| Crystal | Eg (eV) |
|---|---|
| CuIn5Te8 | 0.94 |
| Zn3Ga2Te6 | 1.53 |